Measured properties

composition & method & value [GPa] \\
\hline
BN (P-6m2): Longitudinal-wave elastic modulus C_L (isotropic polycrystal, B + 4G/3) of wurtzite BN made from hexagonal BN, at room temperature; the wurtzite phase's own value, not a difference & experiment & 930 \\
C (Fd-3m): In-plane elastic constant C12 of carbon as hexagonal graphite (layered sp2, P63/mmc) instead of cubic diamond, at room temperature. This is graphite's own value, not a difference & experiment & 139 \\